Distrontium divanadate (E_g = 2.97 eV) is a semiconductor.

Vanadium monoarsenide (VAs) is a metallic conductor, and has no band gap.

Another example is Lu0.5Ho0.5VO4, with a band gap of about 3.68 eV.

Ti0.875V0.125O2 possesses a band gap of 2.59 eV.

It takes 3.1 eV to lift an electron across the band gap of rubidium metavanadate (RbVO3).

Lu0.5Yb0.5VO4 exhibits a band gap of approximately 3.66 eV.

For V0.3333TiS2, the band gap is zero.

The band gap of lanthanum vanadite (1.1 eV) is narrower than that of vanadyl molybdate (1.6 eV).

The accepted value for the band gap of NaV2O5 is 0.9 eV.